Gap
- V3O5: 0.62 eV
- Ag2BiO3: 1.25 eV
- TbTaO4: 4.0 eV
- ThO2: 5.75 eV
- LaTa3O9: 3.87 eV
- La5Cu6O4S7: 2.0 eV
- Rh2O3 (I): 1.4 eV
- NaBiMo1.5W0.5O8: 3.13 eV
- NaRhO2: 1.8 eV
- K3WO3F3: 4.3 eV